Li2PdO3 and LiInSe2 have band gaps of 2.29 and 2.86 eV, respectively.